According to lab measurements, ErMg (Pm-3m, powder) has a unit cell of a = 3.737 Å. In the laboratory, YbSnAu (Imm2) shows a unit cell of a = 4.697 Å, b = 21.912 Å, c = 8.127 Å, 23.23 Å³ per atom. According to lab measurements, ZnS (P63mc, nanostructure) has a unit cell of c = 6.258 Å. In the laboratory, CdH7C3NO6 (Pna21, 293 K) shows a unit cell of a = 6.989 Å, b = 9.49 Å, c = 10.834 Å, 9.98 Å³ per atom. According to lab measurements, La3CI5 (P-1) has a unit cell of b = 9.687 Å. In the laboratory, LaNb7O19 (P321) shows a unit cell of a = 6.253 Å, c = 20.069 Å, 12.58 Å³ per atom. In the laboratory, MnGe (P213, powder, cubic B20, 300 K) shows a unit cell of a = 4.795 Å. In the laboratory, N(CH3)4CdBr3 (P63/m, hexagonal phase II, 300 K) shows a unit cell of a = 9.417 Å, c = 7 Å. In the laboratory, Ga2S3 (Cc, powder) shows a unit cell of a = 11.121 Å, b = 6.409 Å, c = 7.012 Å. In the laboratory, TiO2 (C2/m, nanostructure) shows a unit cell of a = 12.246 Å, b = 3.735 Å. According to lab measurements, Tb3Mn3Ga2Si (P-62m) has a unit cell of a = 6.99 Å, c = 4.274 Å, 20.09 Å³ per atom. In the laboratory, Ba7Ru4Br2O15 (R-3m) shows a unit cell of a = 5.797 Å, c = 52.866 Å, 18.31 Å³ per atom. According to lab measurements, NiAsS (P213) has a unit cell of a = 5.689 Å. According to lab measurements, CoPH4C5NO3 (P21/c, 173 K) has a unit cell of 10.99 Å³ per atom. In the laboratory, SrTiGeO5 (P21/c, powder, 298 K) shows a unit cell of b = 9.075 Å. According to lab measurements, YMnO3 (Pnma, ceramic, orthorhombic distorted perovskite, Pnma setting, 300 K) has a unit cell of a = 5.857 Å. According to lab measurements, CCl2OS (P21/c, 130 K) has a unit cell of a = 6.034 Å, b = 10.311 Å, c = 7.226 Å. In the laboratory, PbMoO4 (I41/a, scheelite-type tetragonal, 296 K) shows a unit cell of a = 5.432 Å, c = 12.114 Å. According to lab measurements, C26H18N4Ni (Cmc21, 150 K) has a unit cell of a = 20.428 Å, b = 12.905 Å, c = 6.973 Å, 9.38 Å³ per atom. In the laboratory, CoAs (Pnma, powder, orthorhombic MnP-type, Pnma setting, 300 K) shows a unit cell of a = 5.28 Å. According to lab measurements, V2O2.9N0.1 (R-3c, 295 K) has a unit cell of a = 4.954 Å, c = 13.998 Å. In the laboratory, CoH5C6NCl (P21/c, 100 K) shows a unit cell of 10.73 Å³ per atom. According to lab measurements, SmFeB4 (Pbam) has a unit cell of a = 5.958 Å, b = 11.53 Å, c = 3.465 Å, 9.92 Å³ per atom. According to lab measurements, HoVO3 (Pnma) has a unit cell of a = 5.595 Å.